In0.75Tl0.25 has no band gap: it is a metal. Tl₂SnS₃ is a semiconductor. Its band gap is 1.44 eV. For AgTlS₂, E_g = 1.1 eV. TlNi₂S₂ has no band gap: it is a metal.